Lanthanum monoselenide is a metal, with no bandgap.

Rb3AuP2Se8 has a bandgap of approximately 2.22 eV.

Co4Sc5Si10 has a bandgap of 0 eV. It is a metal.

E_g(Ba2SrSc2Cu2S2O5) = 3.12 eV.

PdSc is metallic, so its bandgap is 0 eV.

The bandgap of Sc6RhTe2 is 0 eV, as it is metallic.

What is the bandgap of Ru2Sc? It has none, as it is a metal.

Mg(ScS2)2's bandgap is approximately 3.0 eV.

Scandium monosulphide has no bandgap: it is a metal.

The accepted value for the bandgap of scandium(III) bromide is 3.5 eV.